Experimental results

- FeSb2 (Pnnm, at 5 K, by infrared reflectance, on a single crystal): highest zone-centre phonon (measured) 277 cm⁻¹